Li2CoSn3S8 (Eg = 1.36 eV) is a semiconductor.

For Li2Ti6O13, the bandgap is 3.52 eV.

CaLiAu has no bandgap: it is a metal.

Li5AlSe4 has a 3.65 eV bandgap.

LiNbO3 has a bandgap of 4.0 eV.

LiMgP0.83V0.17O4 is a wide-gap material with a bandgap of 3.9 eV.